Bi₂ZnOB₂O₆
Band-gap energy: 3.03 eV

Sr2Ni0.6Zn0.4TeO6
Band-gap energy: 3.8 eV

Ba₂CoO₂Ag₂Se₂
Band-gap energy: 1.49 eV

BTO
Band-gap energy: 3.22 eV

Ti0.95Sb0.05O2
Band-gap energy: 3.1 eV

AgCNO
Band-gap energy: 4.0 eV